Reported measurements

formula, source, unit cell
"BaDy2O4 (Pnma, powder, orthorhombic Pnam, Pnam setting, 0.07 K)", measured, "a = 10.407 Å, b = 12.113 Å, c = 3.47 Å"
"TiO2 (I41/amd, nanostructure)", measured, a = 3.786 Å